CeIrSi3
Gap: 0 eV

IrSb2
Gap: 0.98 eV